NaEr(MoO4)2 is a wide-gap material. Its band gap is about 3.69 eV.

Ba3In2O6 is a semiconductor with a band gap of around 2.8 eV.

The band gap in GaTaO4 amounts to approximately 4.61 eV.

With a band gap of approximately 4.09 eV, LiNb0.3Ta0.7O3 is a wide-gap material.

The valence and conduction bands of CdTiO3 are separated by 2.8 eV.

LiNiPO4 exhibits a band gap of around 5.1 eV.

NaNbO3 has a wider band gap (3.4 eV) than Ti0.875V0.125O2 (2.59 eV).

PbBiO2Cl exhibits a band gap of approximately 2.55 eV.

How wide is the band gap in La3NbO7? It's approximately 3.9 eV.